Consider Ga1.4In0.6O3, which has a band gap of 3.98 eV. What is the band gap of ZnIn₂S₄ (hexagonal)? It is about 2.29 eV.